Reported measurements

formula	positron lifetime (lab-measured) [ps]
ZnO (P63mc)	159